With a band gap of about 0.65 eV, palladium diphosphide (PdP2) is a semiconductor.

YbPd2Sn has no band gap: it is a metal.